| Crystal | Band gap (eV) |
|---|---|
| NdVO4 (zircon) | 3.72 |
| Nd3WO6Cl3 | 3.66 |
| NdNiO3 | 0.2 |
| NdTe2 | 0.48 |